As measured, KC2N3 (P21/c) is found to have a unit cell of 15.18 Å³ per atom.
Ag5C6S6 (C2/m, 293 K) was studied experimentally, and its unit cell equals 16.28 Å³ per atom.
As measured, C6H3SSe2 (C2/c, 293 K) is found to have a unit cell of 15.78 Å³ per atom.
Cu2H3ClO3 (P21/c) was studied experimentally, and its unit cell equals 10.45 Å³ per atom.
As measured, Sr3Sn2O7 (Cmc21, n=2 Ruddlesden-Popper, polar orthorhombic A21am, A21am setting) is found to have a unit cell of a = 5.733 Å, b = 5.706 Å, c = 20.664 Å.
As measured, LaZn3As3 (Pnma, 296 K) is found to have a unit cell of a = 12.594 Å, b = 4.105 Å, c = 11.597 Å, 21.41 Å³ per atom.
C22H14N2O2S (C2/c, 293.1 K) was studied experimentally, and its unit cell equals a = 19.249 Å, b = 11.102 Å, c = 8.547 Å.
As measured, CaSc2S4 (Pnma) is found to have a unit cell of a = 11.501 Å, b = 3.728 Å, c = 13.47 Å, 20.63 Å³ per atom.
Fe2MoO4 (Fd-3m) was studied experimentally, and its unit cell equals a = 8.509 Å.
As measured, TmNi2B2C (I4/mmm, powder) is found to have a unit cell of c = 10.586 Å.
C5H11MnNO6 (Cc, monoclinic perovskite-like, ordered cation, 100 K) was studied experimentally, and its unit cell equals a = 14.345 Å, b = 8.323 Å, c = 8.879 Å.
YbCu5 (P6/mmm) was studied experimentally, and its unit cell equals a = 4.994 Å, c = 4.126 Å, 14.85 Å³ per atom.
Hg2P2H4O9 (P-1) was studied experimentally, and its unit cell equals 11.19 Å³ per atom.
As measured, SrCo1.974Ni0.026As2 (I4/mmm) is found to have a unit cell of a = 3.96 Å, c = 11.653 Å.
BaCaVP2O9 (P21/c) was studied experimentally, and its unit cell equals 13.03 Å³ per atom.
Sr3B2O6 (R-3c) was studied experimentally, and its unit cell equals a = 9.043 Å, c = 12.566 Å, 13.48 Å³ per atom.
As measured, NiH14C6N6Cl2 (Pbca, 293 K) is found to have a unit cell of a = 7.945 Å, b = 15.612 Å, c = 9.135 Å, 9.77 Å³ per atom.
As measured, H16PbC6I4N2 (P21/c, 173 K) is found to have a unit cell of 15.28 Å³ per atom.
SnSe (Pnma, orthorhombic Pnma layered, 295 K) was studied experimentally, and its unit cell equals a = 11.501 Å, b = 4.153 Å, c = 4.445 Å.
As measured, CaCoSi (P4/nmm) is found to have a unit cell of a = 3.977 Å, c = 7.089 Å.
As measured, Ca2Bi (I4/mmm) is found to have a unit cell of a = 4.72 Å, c = 16.54 Å, 30.71 Å³ per atom.
As measured, NdCo9Si4 (I4/mcm, tetragonal derivative of NaZn13 type) is found to have a unit cell of a = 7.788 Å, c = 11.509 Å.
As measured, Pd0.97Te0.84Sb0.19 (P63/mmc) is found to have a unit cell of a = 4.134 Å, c = 5.643 Å.
AsO2 (Pnma) was studied experimentally, and its unit cell equals a = 8.597 Å, b = 5.235 Å, c = 7.269 Å, 13.63 Å³ per atom.